| formula | value [nm/GPa], measured |
|---|---|
| Cs2PtCl6 (Fm-3m, powder): Blue shift per GPa of hydrostatic pressure of the centroid of the broad Pt4+ photoluminescence band (677 nm at zero pressure, 638 nm at 5.67 GPa), linear fit over 0 to 5.67 GPa; positive means the wavelength shortens. This is a strongly Stokes-shifted triplet emission, not the band gap | 7.19 |